Reported measurements

CsPbBr0.6Cl2.4 (Pnma, diffuse reflectance) by measurement -> band gap 2.79 eV
Sr2Co(BO3)2 (C2/m, powder, UV-vis diffuse reflectance) by measurement -> band gap 3.5 eV
Mo0.99Pd0.01S2 (P63/mmc, film, optical transmission) by measurement -> band gap 1.37 eV
LaOI (P4/nmm, powder, diffuse reflectance) by measurement -> band gap 4.82 eV